The valence and conduction bands of Ni(CN)2 are separated by around 2.0 eV.

Y2C2Br2 is a metal ($E_g$ = 0 eV).

For CsPbCO3F, $E_g$ = 4.15 eV.

The bandgap is 2.7 eV in HgIBr, against 2.45 eV in Na2FeH4C5(N2O)3.

It takes 1.6 eV to lift an electron across the bandgap of Cs2PdBr6.